For ScV0.3P0.7O4, the band gap is 3.94 eV. ScCu has no band gap: it is a metal. EuScCuS3 is a semiconductor. Its band gap is about 1.63 eV. With a band gap of about 3.9 eV, ScCuCa0.03O2 is a wide-gap material.